| Material | Eg (eV) |
|---|---|
| CdTe | 1.48 |
| Ba2Cd(BO2)6 | 4.59 |
| Cd5Te4Se | 1.43 |
| Eu(CdP)2 | 1.23 |